Table 5. Bandgap of some solids
Material	E_g (eV)
Sm2O3	5.0
Sr2ZnMoO6	2.7
Eu2O3	4.3
Li2IrO3	0.34
Ba2ScTaO6	4.66
SrTaO2N	2.1